Laboratory data

- RbBr (Fm-3m, powder, 300 K): Volume per formula unit of RbBr after the change from rocksalt to the CsCl-type structure, extrapolated to zero pressure at 300 K from compression data up to 26 GPa: value (lab-measured) 69.31 A^3
- Bi2Se3 (C2/m, powder): Unit-cell volume (4 formula units) of monoclinic C2/m beta-Bi2Se3 extrapolated to zero pressure by a Birch-Murnaghan fit to volumes measured between about 10 and 20 GPa (B0 = 66 GPa, B0' fixed at 4.5): value (lab-measured) 529 A^3
- NbPO5 (Pnma, powder, 598.15 K): Unit-cell volume of the orthorhombic Pnma polymorph of NbPO5 at 598 K, for a cell of four formula units (the unchanged phase, as the reference for the denser tetragonal polymorph): value (lab-measured) 398.22 A^3
- P2W (C2/m): Volume of the conventional cell (4 WP2 units, 12 atoms) of the orthorhombic Cmc21 polymorph (beta-WP2), the alternative to monoclinic C2/m alpha-WP2; absolute value, not a difference: value (lab-measured) 175.65 A^3
- ScF3 (Pm-3m, powder, 298 K): Cubic unit-cell volume at room temperature and ambient pressure with 30% of Sc replaced by Zr (charge balanced by interstitial F); smaller than the 64.640 A^3 of undoped ScF3: value (lab-measured) 63.769 A^3
- Li3P (P63/mmc, powder): Volume per formula unit of hexagonal Li3P compressed to 1.54 GPa (the source compares it with an earlier ambient-pressure value of 60.04 A^3): value (lab-measured) 57.48 A^3
- GaPO4 (P3121, powder): Unit-cell volume (4 formula units) of GaPO4 in the low-cristobalite C2221 form instead of the quartz-type P3121 form; the value for the C2221 phase itself, not a difference: value (lab-measured) 334.59 A^3
- B2Mo (R-3m): Zero-pressure volume of the hexagonal unit cell (6 formula units) of R-3m MoB2 with 10% of the Mo replaced by Re, from a Vinet equation-of-state fit to room-temperature X-ray data; an absolute volume, not a change (uncertainty 0.99 A^3): value (lab-measured) 164.73 A^3